Experimental results

Researchers measured AlN (Fm-3m) and found that its Knoop hardness is 30 GPa.